{"formula": "GdMnO3 (Pnma, powder, orthorhombic perovskite, 300 K): B0' at zero pressure, third-order Birch-Murnaghan fit up to 45 GPa", "source": "experimental", "value [1]": 3.01}
{"formula": "Os (P63/mmc, powder, 300 K): Slope of the axial ratio c/a with reduced volume, d(c/a)/d(V/V0), from a linear fit under hydrostatic pressure of 0 to 75 GPa at room temperature; negative means c/a rises as the volume shrinks", "source": "experimental", "value [1]": -0.0552}
{"formula": "YB6 (Pm-3m): Transport electron-phonon coupling constant λtr of the low-energy yttrium mode at 28 kbar, down from 0.9 at ambient pressure, from Bloch-Grüneisen fits to the resistivity measured at 10-300 K (the high-temperature resistivity falls with pressure, the residual resistivity hardly changes)", "source": "experimental", "value [1]": 0.76}
{"formula": "TiH2 (I4/mmm): Pressure derivative of the bulk modulus, K0' = dK/dP (positive means stiffening on compression), of tetragonal I4/mmm TiH2, from a third-order Birch-Murnaghan fit of cell volume up to 90 GPa (with K0 = 142 GPa; uncertainty 0.2)", "source": "experimental", "value [1]": 3.3}
{"formula": "Ru (P63/mmc, powder, hcp, 300 K): K0', third-order Birch-Murnaghan EoS", "source": "experimental", "value [1]": 4.15}
{"formula": "TeO2 (P43212): Photoelastic constant p11 of paratellurite: change of the inverse optical (electronic) permittivity along a, Δ(1/n_o²), per unit tensile strain along the same a axis, other strains zero. Positive means the permittivity falls under tension. Biaxial (001) strain acts on the in-plane component through p11 + p12, plus p13 times any strain along c", "source": "experimental", "value [1]": 0.0074}
{"formula": "MgTe (F-43m, film): Elastic ratio 2c12/c11 of zinc-blende MgTe strained in the (001) plane: the strain along [001] divided by minus the in-plane biaxial strain (positive means the crystal contracts along [001] when stretched in the plane; biaxial, not uniaxial, loading)", "source": "experimental", "value [1]": 1.06}